SrCuSF has a 3.1 eV bandgap.

It takes 13.7 eV to lift an electron across the bandgap of LiF.

Going from SbF₃ to MgF₂, the bandgap rises from 4.3 eV to 12.2 eV.

How wide is the bandgap in NaSb₃F₁₀? It's 5.0 eV.

For BiOF, the bandgap is 3.6 eV.